Values from experiment

compound & method & unit cell \\
\hline
BaYb2NiO5 (Pnma) & experiment & a = 12.151 Å, b = 5.639 Å, c = 6.95 Å, 13.23 Å³ per atom \\
Ba2MgReO6 (Fm-3m, powder, 295 K) & experiment & a = 8.085 Å \\
CsAgCl2 (Cmcm) & experiment & a = 4.374 Å, b = 19.199 Å, c = 5.685 Å, 29.84 Å³ per atom \\
Nb5Ni (Fd-3m) & experiment & a = 11.642 Å, 16.44 Å³ per atom \\